SrLa₂Ti₃O₁₀ possesses a bandgap of approximately 3.14 eV. The bandgap of Pt₃Th₇ is 0 eV, as it is metallic. For ThRh₃, the bandgap is zero. B₂Ir₃Th is metallic, so its bandgap is 0 eV. Pb₃Th is a metal, with no bandgap. The bandgap of ThP is 0 eV, as it is metallic. RhSi₃Th has no bandgap: it is a metal. The bandgap of Th₃N₄ is about 1.7 eV. ThNF is characterized by a bandgap of about 3.0 eV. Co₃Th₇ has no bandgap: it is a metal.